| Crystal | Eg (eV) |
|---|---|
| PbTe0.45Se0.35S0.2 | 0.34 |
| CdAg2(PS3)2 | 2.49 |